Laboratory data

| compound | Curie temperature [K], lab-measured |
|---|---|
| CuP2U (I4/mmm, by magnetic and transport measurements, on a single crystal) | 75 |
| PuPt2 (Fd-3m, give or take 0.3, by magnetic susceptibility and resistivity) | 6 |
| O4Te3U4 (I4/mmm, from magnetisation and magnetic susceptibility, on a single crystal) | 80 |
| NdNi4Si (Cmmm, roughly, of the Nd moments, from magnetic measurements, for Nd) | 12 |
| GdCo9Si4 (I4/mcm, roughly, by magnetisation and heat capacity) | 47 |
| EuIn2P2 (P63/mmc, by magnetic susceptibility, on a single crystal) | 24 |
| Cr2CuTe4 (Fd-3m, of the Cr moments, by magnetisation measurements, on a powder, for Cr) | 327 |
| K(CoSe)2 (I4/mmm, roughly, by heat capacity measurements, on a single crystal) | 78 |
| Sr2FeMoO6 (I4/mmm, roughly) | 420 |
| UAsSe (P4/nmm, roughly) | 110 |
| Gd11Ni4In9 (Cmmm, roughly, of the Gd moments, for Gd) | 88 |
| InPdTb (P-62m, by magnetisation measurements) | 70 |